| Crystal | $E_g$ (eV) |
|---|---|
| SrAl₂O₄ | 6.5 |
| Ba0.6Sr0.4TiO3 | 3.1 |